RuS1.90
Band gap: 1.25 eV

Li6PS5I
Band gap: 3.91 eV

barium monosulfide (BaS)
Band gap: 3.8 eV

FePS
Band gap: 0.25 eV

Ce6Si4S17
Band gap: 2.56 eV

Ba3In2O5Cu2S1.5Se0.5
Band gap: 1.65 eV

KSb5S8
Band gap: 1.82 eV

Ti2CuS4
Band gap: 0 eV

RbBiS2
Band gap: 1.36 eV

Ge2SeS
Band gap: 1.28 eV